Some typical values of the band gap are 0.38 eV for ruthenium tetraphosphide (RuP4), 1.3 eV for Mo4Ru2Se8, 0 eV for LaRu4As12, 0.3 eV for Al2Ru, 0.25 eV for ruthenium ditelluride (RuTe2) and 0 eV for elemental ruthenium (Ru).